As measured, CsClO4 (Pnma, 298.15 K) is found to have a formation enthalpy of -443 kJ/mol.
As measured, YC2 (I4/mmm) is found to have a formation enthalpy of -98 kJ/mol.
As measured, RuHf (Pm-3m) is found to have a formation enthalpy of -184 kJ/mol.
As measured, Li2O2 (P63/mmc, 298 K) is found to have a formation enthalpy of -634 kJ/mol.
MgH12SO10 (C2/c, 298.15 K) was studied experimentally, and its formation enthalpy equals -3090 kJ/mol.
KFeO2 (Pbca, 298 K) was studied experimentally, and its formation enthalpy equals -691 kJ/mol.
As measured, SnSe (Pnma, 298 K) is found to have a formation enthalpy of -91 kJ/mol.